Rb1.56Ni0.78Ti7.22O16's bandgap is approximately 2.45 eV.

Ti0.9532V0.0468O2 is characterized by a bandgap of about 3.12 eV.

Ti₃Ir is a metal, with no bandgap.

Eg(Zr0.8Ti0.2S3) = 1.65 eV.

The bandgap of TiB is 0 eV, as it is metallic.

The valence and conduction bands of CaLa₂Ti₃O₁₀ are separated by approximately 3.4 eV.